Experimental results

BaTiO3 (P4mm, powder): Temperature of the permittivity anomaly below which BaTiO3 is ferroelectric rhombohedral (R3m); it is reached from tetragonal P4mm through an orthorhombic phase that lies between this temperature and 20 °C by measurement -> value -83 °C
GeTe (R3m): Temperature of the polar rhombohedral (R3m, ferroelectric order) to cubic rocksalt transition in Ge0.95Sn0.05Te, with 5% of Ge replaced by Sn, from a sharp step in the thermal conductivity (±25 °C); Sn lowers it from about 400 °C in pure GeTe by measurement -> value 350 °C
KTaO3 (Pm-3m): Ferroelectric Curie temperature (tetragonal ferroelectric to cubic paraelectric, 4 K thermal hysteresis) of KTaO3 with 49% of the Ta replaced by Nb by measurement -> value 92 °C
BaTiO3 (Pm-3m): Ferroelectric Curie temperature (cubic paraelectric to tetragonal ferroelectric) with 45% of the Ba in BaTiO3 replaced by Sr, down from 125 °C without Sr by measurement -> value -20 °C